Take the energy gap of thallium lead iodide (TlPbI3) to be 2.3 eV.

How wide is the energy gap in AsI3(S8)3? It's 2.31 eV.

Potassium iodide (KI) exhibits an energy gap of 6.2 eV.

HoMo6S8 is a metal (Eg = 0 eV).

Consider holmium ferrite, which has an energy gap of about 2.07 eV.

What is the energy gap of HoMo6Se8? It has none, as it is a metal.

The energy gap of holmia (Ho2O3) is 5.3 eV.

With an energy gap of 1.94 eV, HoFe0.5Cr0.5O3 is a semiconductor.

Holmium monobismuthide is a metal (Eg = 0 eV).

Holmium sesquisulfide (Ho2S3) is a semiconductor whose energy gap is 2.58 eV.